Table 4. Bandgap of some solids
Material	E_g (eV)
Cu₄SnS₄	0.92
TaS₃	0.14
Fe₂SiS₄	1.54
Ni₃Sn₂S₂	0
CsTaGeS₅	1.99
ZnSc2S2.8Se1.2	1.83